Consider Cs₂ZnGe₃Se₈, which has a bandgap of approximately 2.31 eV.

How wide is the bandgap in LiZnN? It's 1.98 eV.